| composition | value [degrees C], experimental |
|---|---|
| ZrO2 (P42/nmc): Temperature of the tetragonal-to-monoclinic transformation of ZrO2 with 16.1 mol% TiO2 in solid solution (approximate); Ti lowers it, stabilising the tetragonal phase | 675 |
| BaTiO3 (R3m): Ferroelectric ordering temperature (diffuse transition), cubic paraelectric to rhombohedral on cooling, of BaTiO3 with 15% of Ti replaced by Sn; down from 42 C at 11% Sn | 13 |
| BaH2 (Pnma, powder): Temperature at which the P63/mmc (Ni2In-type) phase appears on heating the Pnma (cotunnite) phase at ambient pressure (approximate) | 550 |